formula	unit cell (experimental)
Ti0.456Mo0.536C0.008 (Im-3m)	a = 3.172 Å